Bandgap
- Ti3GeC2: 0 eV
- Sr2TiO3F2: 3.36 eV